OsZr
Band-gap energy: 0 eV

IrOsY
Band-gap energy: 0 eV

Y3Os4Ge13
Band-gap energy: 0 eV

osmium diboride
Band-gap energy: 0 eV

LaOs4P12
Band-gap energy: 0 eV

osmium sesquisilicide (Os2Si3)
Band-gap energy: 2.3 eV

CsOs2O6
Band-gap energy: 0 eV

AsHfOs
Band-gap energy: 0 eV

LuOs3B2
Band-gap energy: 0 eV

Ca2NiOsO6
Band-gap energy: 0.33 eV